Values from experiment

## Sr2RuO4 (I4/mmm, powder, K2NiF4 type, tetragonal)
Lab-measured results
unit cell: a = 3.871 Å, c = 12.74 Å